| formula | net moment [μB per formula unit], lab-measured |
|---|---|
| MnRuAs (P-62m, from the saturation magnetisation) | 3.96 |
| Co2B (I4/mcm, at a low temperature, by magnetometry, on a single crystal) | 1.62 |